La3Tl is metallic, so its band gap is 0 eV.

TlNi2Se2 is metallic, so its band gap is 0 eV.

In0.75Tl0.25 is a metal (Eg = 0 eV).

The band gap of Tl2HgGeSe4 is 1.28 eV.

Tl2SnHgSe4 is a semiconductor. Its band gap is approximately 1.26 eV.

TlGaSn2Se6 is a semiconductor. Its band gap is around 1.86 eV.

Cs2AgTlBr6 has a 0.95 eV band gap.

HgTlS2 is a semiconductor whose band gap is 1.28 eV.

Tl3NbS4 is characterized by a band gap of approximately 2.58 eV.

For Tl4Sn5S12, the band gap is around 1.51 eV.